Reported measurements

formula & method & value [A] \\
\hline
YTaO4 (P2/c, powder): Room-temperature lattice constant b (unique axis) of the fergusonite M phase of YTaO4 (C2/c type, given as I2 in the source); about double the b = 5.46047 A of the P2/c M' phase & experiment & 10.931 \\
B13C2 (R-3m, 293 K): Hexagonal lattice constant c under quasi-hydrostatic compression of 30 GPa, down from 12.0661 Å at ambient pressure & experiment & 11.559 \\
Ba2MnWO6 (Fm-3m, powder, 295 K): Mean Mn–(O/N) bond length, averaged over the disordered anion site, with N replacing 1.58 of the 6 O atoms per formula unit; unchanged within error from the Mn–O bond of 2.179 Å in undoped Ba2MnWO6 & experiment & 2.175 \\
GaAs (F-43m, film): Fe-As nearest-neighbour bond length around Fe on the Ga site in GaAs with 2.3% of Ga replaced by Fe, after annealing at 350 °C (fitted coordination 3.0); shorter than the host Ga-As bond of 2.45 Å & experiment & 2.4 \\
TiAl (P4/mmm, polycrystal): Lattice constant a of γ-TiAl (face-centred tetragonal cell, √2 times the primitive a) holding 11.9 at.% Nb and 45.0 at.% Al, quenched from 1100 °C, up from 4.014 Å at both 5.0 at.% Nb (45.3 at.% Al) and 5.9 at.% Nb (45.0 at.% Al) & experiment & 4.022 \\
ZrSi2 (Cmcm, film): Mean second-shell Zr-Zr distance (±0.02 Å) in C49 ZrSi2 with 50% of the Si replaced by Ge, at room temperature; it is 3.67 Å in pure ZrSi2 and grows with Ge content & experiment & 3.72 \\
CdSe (P63mc, film, 2 K): Wavelength of the band-to-band (type II) photoluminescence peak at 2 K of a wurtzite (0001) CdS/CdSe superlattice with 7 Å of CdS and 7 Å of CdSe per period (about 2 planes each); a longer wavelength means a smaller gap & experiment & 6800 \\
In3S4 (Fd-3m): Mean cation-S bond length at the tetrahedral 8a site, shared by Na and In, in the spinel Na0.5In2.5S4 (one cation in six is Na, on the 4-fold site and not the 6-fold one); longer than the 2.46 A of Na-free, cation-deficient In2.67S4, by a stated 1.7% & experiment & 2.511 \\
Co2Si (Pnma, polycrystal): Metal-metal bond length in the chains running along a, with half of the Co replaced by Fe (FeCoSi, chain site assigned to Fe); it is 2.49 A in undoped Co2Si & experiment & 2.5 \\
GaPO4 (P3121, powder): Lattice constant b at ambient pressure of GaPO4 in the low-cristobalite C2221 form instead of the quartz-type P3121 form; the value for the C2221 phase itself, not a difference & experiment & 6.958 \\
B2O3 (P3121): Mean B-O bond length after the change from B2O3-I (P3121, three-coordinate boron) to B2O3-II (Cmc21, four-coordinate boron); it lengthens from 1.372 A in B2O3-I & experiment & 1.475 \\
La (Im-3m, 300 K): Lattice constant a of La at 300 K in the P63/mmc double hexagonal close-packed form (ABAC stacking, 4 atoms per cell), which replaces the high-temperature bcc form on cooling by way of fcc. It is the hexagonal phase's own value, not a difference & experiment & 3.774 \\
TiZnO3 (R-3, powder): Longer of the two (Zn,Mg)-O bond lengths, averaged over Zn and Mg on the shared site, in ilmenite ZnTiO3 with 40% of the Zn replaced by Mg (absolute length; it shortens as Mg is added, from 2.258 A at 20% Mg) & experiment & 2.232 \\
Sr(FeAs)2 (I4/mmm, 250 K): Fe-As bond length at 250 K in SrFe2As2 with 67% of the Sr replaced by Ca; the same study finds a slightly longer 2.3890 A in unsubstituted SrFe2As2 & experiment & 2.3855 \\
MoP (P-6m2, powder): Lattice constant c under 10.3 GPa of hydrostatic pressure at room temperature; it shrinks with pressure, from 3.1993 A at 0.8 GPa & experiment & 3.1708 \\
BeO (P63mc, powder, 2373 K): Lattice constant a, at 2100 degC, of the tetragonal P42/mnm (beta) phase, with four BeO per cell, into which wurtzite BeO transforms on heating & experiment & 4.75 \\
PdSe2 (Pbca, powder, 295 K): Lattice constant c (layer-stacking axis) at a hydrostatic pressure of 2.3 GPa, down from 7.6974 A at ambient pressure & experiment & 7.3318 \\
Sr2TiO4 (I4/mmm, film, 200 nm): Out-of-plane lattice constant c of an epitaxial (001) Sr2TiO4 film on LSAT, with a compressive biaxial in-plane misfit of about 0.4% (substrate a = 3.869 A against 3.883 A for Sr2TiO4); uncertainty 0.03 A & experiment & 12.63 \\
Sn4Au (Ccce, powder): Lattice constant b (in the layer plane) of AuSn4 refined in the Aea2 structure (space group 41, layers stacked along c); the value itself, not a change from Ccce. The same powder pattern fitted Aea2 better than Ccce (Rwp 6.76 against 12.1) & experiment & 6.521 \\
C15H7Cl2N4O2 (P21/c): Interplanar separation of the stacked DDQ radical anions at a hydrostatic pressure of 6 GPa (the distance itself, not its change), down from 2.9 A at 2.55 GPa & experiment & 2.75 \\
BaZrO3 (Pm-3m, powder, 300 K): Zr-O nearest-neighbour bond length at 300 K in cubic BaZr0.35Ti0.65O3 (65% of Zr replaced by Ti); unchanged, within the 0.01 Å uncertainty, from 2.11 Å in undoped BaZrO3 & experiment & 2.1 \\
GaN (P63mc, film): Length of the basal (off-axis) Sc-N bonds in wurtzite ScxGa1-xN at x = 0.035, longer than the 1.947 A of the same Ga-N bonds in pure GaN & experiment & 2.043 \\
LaBi (Fm-3m, powder): Lattice constant a of the high-pressure tetragonal P4/mmm (distorted CsCl-type) phase of LaBi at 21 GPa & experiment & 3.9082 \\
NiS (R3m, 293 K): Lattice constant c at 293 K of NiS in the NiAs-type (P63/mmc) structure instead of R3m millerite & experiment & 5.3514 \\